NdMo6S8 is a metal (Eg = 0 eV).

With a bandgap of 2.62 eV, Nd4(GeS4)3 is a semiconductor.

NdZnAsO is a semiconductor whose bandgap is 1.9 eV.

NdSF and NdVO4 (zircon) have bandgaps of 2.6 and 3.72 eV, respectively.

It takes 5.0 eV to lift an electron across the bandgap of Nd2Hf2O7.

Nd2Se3 (Eg = 1.6 eV) is a semiconductor.

How wide is the bandgap in NdTe2? It's around 0.48 eV.

NdS is metallic, so its bandgap is 0 eV.

Rb7NbAs4 has a bandgap of around 1.8 eV.